Laboratory data

| composition | value [GPa], measured |
|---|---|
| NbTe2 (C2/m): Approximate hydrostatic pressure at which NbTe2 changes from the 1T'' structure (C2/m, double zigzag Nb chains) to the 1T' structure (P21/m, single zigzag chains), with collapse of the charge density wave | 20 |
| AlSb (F-43m, powder): Equilibrium pressure (+/- 2 GPa) of the first-order transition from zinc blende AlSb to its first high-pressure phase, estimated from the transitions on loading and unloading. The authors indexed that phase as beta-Sn; later angle-dispersive diffraction identified it as Cmcm | 5.3 |
| Ar (Fm-3m, 81.3 K): Adiabatic elastic constant c13 of argon in the hcp structure (instead of fcc), stabilised by 6.5% O2, at 81.3 K | 1.18 |
| Zr (P6/mmm): Pressure at which P6/mmm (omega) Zr begins to transform to bcc (beta) Zr on quasi-hydrostatic compression without heating; bcc is favoured only above about this pressure | 36 |
| CoSn (P6/mmm, powder): Hydrostatic pressure up to which CoSn was seen by powder diffraction to keep its ambient P6/mmm (B35) structure; a lower bound on its stability range, not a transition pressure | 26 |
| BaH2 (Pnma, powder): Pressure at which the Pnma (cotunnite) phase begins to transform to the P63/mmc (Ni2In-type) phase on compression at room temperature (approximate; some Pnma remains at 2.8 GPa) | 1.4 |
| CH4N2S (Pnma): Pressure at which ambient thiourea (phase V, Pnma, Z = 4) transforms to the high-pressure phase VI on compression | 0.34 |
| Sn3N4 (Fd-3m, powder): Zero-pressure bulk modulus K0 = -V dP/dV of spinel Sn3N4, from a third-order Birch-Murnaghan fit (K0' = 3.97) to the shrinking cell volume under quasi-hydrostatic compression in neon, in which the spinel structure persists to at least 80 GPa | 191.8 |